| Compound | Eg (eV) |
|---|---|
| dicalcium plumbide (Ca2Pb) | 0.46 |
| CaTl3 | 0 |
| Ca3Ti2O7 | 3.94 |
| Cd0.5Ca0.5O | 2.83 |